- GaSe (P63/mmc, 3-layer polytype): Indirect (fundamental) band gap of GaSe with gamma (3R, R3m) stacking, against 2.117 eV for beta (2H, P63/mmc) GaSe in the same study, so going from P63/mmc to R3m stacking lowers the gap by 0.052 eV. The value is the gap itself, not the shift. The experiment did not distinguish gamma from epsilon stacking, and the quoting table gives no temperature: value (measured) 2.065 eV
- KBr (Fm-3m, 77 K): Peak photon energy of the Tl+ A_X emission band (lower-energy part of the Stokes-shifted dopant doublet, excited in the A band) at 77 K in KBr with 0.03 mol% Tl on K sites: value (measured) 3.38 eV
- CdSe (P63mc): Energy of the deep Fe 3d donor level above the top of the valence band in CdSe with 3% of the Cd replaced by Fe; positive means inside the gap: value (measured) 0.64 eV
- YTiO3 (Pnma, orthorhombic perovskite (GdFeO3 type), 295 K): dEg/dln d, d the average Ti-O bond length, in the region of linear change: value (measured) 11 eV
- CdSe (P63mc): Hydrostatic deformation potential dEg/dlnV of the direct band gap of wurtzite CdSe at room temperature, derived from the measured pressure shift; negative means the gap widens as the volume shrinks: value (measured) -2.3 eV
- C (Fd-3m): Acceptor level of dilute boron in diamond, as energy above the valence band maximum: value (measured) 0.37 eV
- BaS (Fm-3m): Photon energy of the highest of three partly resolved peaks in the optical absorption band that F centres (sulfur vacancies holding electrons) add below the band gap of BaS; a transition within the centre, not a level measured from a band edge: value (measured) 2.75 eV
- InP (F-43m): Approximate photon energy of the sub-gap absorption peak that Ti doping adds to n-type InP, assigned to the internal 2E to 2T2 transition of Ti3+ (3d1): value (measured) 0.6 eV
- AlSb (F-43m): Hydrostatic deformation potential of the direct (zone-centre) band edge of AlSb, dE/d(ln V), obtained at room temperature from the shift under uniaxial compression along [110]; negative means the direct gap narrows under tensile (volume-increasing) strain and widens under compression; uncertainty 1.2 eV: value (measured) -5.9 eV
- MoSe2 (P63/mmc, 1 layer, monolayer): bowing b of the PL gap, Eg(x)=xEg(1)+(1-x: value (measured) 0.14 eV
- SrCl2 (Fm-3m): Activation energy (barrier, positive) for reorientation of the Na+ dopant–Cl- vacancy complex in SrCl2 lightly doped with Na (dilute; concentration not stated): value (measured) 0.345 eV
- Cs2TeCl6 (Fm-3m, powder): Indirect optical (Tauc) gap at a pressure of 5.8 GPa, down from 2.57 eV at 0.4 GPa: value (measured) 2.55 eV